For Nb3Se5Cl7, E_g = 1.49 eV.

Tetraindium triselenide (E_g = 0.65 eV) is a semiconductor.

E_g(Pb0.83Sn0.17Se) = 0.11 eV.

Na2ZnSe2 is characterized by a bandgap of around 2.9 eV.

Another example is Cu1.95Zn1.00Ge0.37Si0.64Se4, with a bandgap of about 1.78 eV.

For FeNb4Se8, the bandgap is zero.

How wide is the bandgap in Na0.2K0.8AsSe2? It's 2.07 eV.

For Ta2Se, the bandgap is zero.

Mo4Ru2Se8 and Hf3SeS5 have bandgaps of 1.3 and 1.73 eV, respectively.